Gap
- Ca2FeClO3: 2.19 eV
- Al(FeB)2: 0 eV